Energy gap
- lithium nickel phosphate (LiNiPO₄): 5.1 eV
- Cu₃O₄V: 1.17 eV